What is the band gap of LuRh5? It has none, as it is a metal.

LuIn3 is metallic, so its band gap is 0 eV.

Ge13Lu3Ru4 is a metal (Eg = 0 eV).

Lutetium orthovanadate (LuVO4) is a wide-gap material whose band gap is approximately 3.8 eV.